Bismuth thioiodide ($E_g$ = 1.63 eV) is a semiconductor. Gallium(III) iodate's band gap is 3.94 eV. BiOIO3 has a 3.2 eV band gap. For holmium hexaboride (HoB6), the band gap is zero. Another example is holmium manganite, with a band gap of 1.35 eV. For holmium niobate, the band gap is 4.93 eV.